Measured properties

Experiments find that YCBr (C2/m) has a superconducting temperature of 5.04 K.

Experiment gives CeCu2Si2 (I4/mmm) a superconducting temperature of 0.6 K.

Experiment gives MnU6 (I4/mcm) a superconducting temperature of 2.31 K.

Experiments find that CaPd2As2 (I4/mmm, by heat capacity, on a single crystal) has a superconducting temperature of 1.27 K.